Measured properties

[experimental] GaP (F-43m, (110) face): electron affinity = 3.74 eV
[experimental] SnS2 (P-3m1, (001) face, 2H polytype, hexagonal layered, 300 K): electron affinity = 4.16 eV
[experimental] BaSi2 (Pnma, film): electron affinity = 3.2 eV
[experimental] SnS (Pnma, surface, (100) face, orthorhombic (GeS-type, Pnma)): electron affinity = 3.78 eV
[experimental] CsSnCl3 (Pm-3m, film): electron affinity = 3.47 eV
[experimental] NaCl (Fm-3m): electron affinity = 0.8 eV
[experimental] ZnO (P63mc, surface, (000-1) face, wurtzite): electron affinity = 4.1 eV
[experimental] C (Fd-3m, (111) face): electron affinity = 0.38 eV
[experimental] CH3NH3SnBr3 (Pm-3m, film): electron affinity = 3.42 eV
[experimental] Ne (Fm-3m): electron affinity = -1.3 eV
[experimental] Zn1.12Sn0.88N2 (P63mc): electron affinity = 4.1 eV